Take the bandgap of Zn0.25Mn0.75Ga2Se4 to be 2.52 eV.

The conduction band of Pb0.94Ge0.06Se lies 0.28 eV above its valence band.